The band gap is 2.2 eV for KSmGeSe₄, 1.71 eV for SnS1.25Se0.75, 0.2 eV for PdSe, 1.37 eV for Ba2As1.25Bi0.75Se5, 1.43 eV for Cd₅Te₄Se, 1.93 eV for SrZnSiSe₄, 0 eV for InMo₆Se₈, 4.2 eV for BeSe, 1.13 eV for HfSe₂ and 0.84 eV for HgCr₂Se₄.